The energy gap of Hg3S2Cl2 (2.56 eV) is narrower than that of Cs4MnSb2Cl12 (2.98 eV).